Measured properties

compound	value (experimental) [K]
GdSb (Fm-3m, film, 10 nm, (001) face): Néel temperature (antiferromagnetic order) of a 10 nm thick, lattice-matched, AlOx-capped GdSb (001) film; it is slightly higher than in a 4 nm film	25.02
Zr2Ni (I4/mcm, polycrystal): Bulk superconducting transition temperature from heat capacity with Fe on 50% of the Ni sites of Zr2Ni (undoped Zr2Ni shows no bulk transition above 1.8 K)	2.5
LaGaO3 (Pnma, powder): Temperature of the first-order orthorhombic (Pnma) to rhombohedral (R-3c) transition with 0.1% of La replaced by Eu; it rises with Eu content, from about 418 K quoted for pure LaGaO3	428
BaCoSO (Cmcm, powder): Néel temperature, below which the Co spins order antiferromagnetically	222
TiAu (Pmma, polycrystal): Antiferromagnetic Néel temperature under 0.71 GPa of nearly hydrostatic pressure (32.7 K at ambient pressure)	33.1
LiCrTe2 (P-3m1): Néel temperature, from the paramagnet to A-type antiferromagnetic order (ferromagnetic (0001) Cr planes stacked antiparallel along c), from the susceptibility in a 0.5 T field perpendicular to c	148.4
AlCo (Pm-3m): Approximate chemical ordering temperature of B2 CoAl with about half (40-60%) of its Al replaced by Fe: below it Fe and Al order on their shared sublattice to give the L2_1 Heusler phase (Co2FeAl), and above it the alloy is B2	973
AlFe3 (Fm-3m, polycrystal): Ferromagnetic Curie temperature of Fe2.1V0.9Al (Fe3Al with 30% of its Fe replaced by V, on the site with 8 Fe neighbours). It falls as V is added: it is still above 300 K in Fe2.5V0.5Al and is below 2 K in Fe2.02V0.98Al	28
Eu(ZnP)2 (P-3m1): Néel temperature (canted antiferromagnetic order of the Eu moments) with all P replaced by As, EuZn2As2, the x = 1 end of EuZn2(P1-xAsx)2	19.2
Ba3TaFe3(SiO7)2 (P321): Magnetic ordering (Néel) temperature of Ba3TaFe3Si2O14, below which the Fe3+ spins have long-range three-dimensional helicoidal antiferromagnetic order	27
CuGeO3 (Pmma): Néel temperature of the antiferromagnetic order induced in CuGeO3 by replacing 2.1% of the Cu (not Ge) with Zn	4.2
Co3(SnS)2 (R-3m): Ferromagnetic Curie temperature (moments along c) with 43% of the S replaced by Se (Co3Sn2S1.14Se0.86), down from 181.6 K without Se	150